| Material | Eg (eV) |
|---|---|
| Na2CuSbS3 | 1.8 |
| Bi(SbTe2)3 | 0.17 |
| Ca5Al2Sb6 | 0.5 |
| caesium antimony chloride (Cs3Sb2Cl9) | 3.0 |